Bandgap
- BiLi: 0 eV
- Bi4ClI3O4: 1.81 eV
- Bi2Te1.584S1.416: 0.2 eV
- Bi2O2NCN: 1.8 eV